Nb3Rh has no forbidden gap: it is a metal. Nb3Ga is a metal (E_g = 0 eV).